Some typical values of the band gap are 3.3 eV for SrCu2O2, 6.1 eV for strontium hafnium oxide (SrHfO3), 1.0 eV for strontium hexaboride (SrB6), 2.43 eV for Sr2GaO3CuS, 6.5 eV for strontium monoaluminate (SrAl2O4), 3.43 eV for strontium bismuth niobium oxide, 3.4 eV for Ba0.5Sr0.5Nb2O6, 4.16 eV for strontium tin oxide, 0 eV for SrPb3 and 4.2 eV for SrSiN2.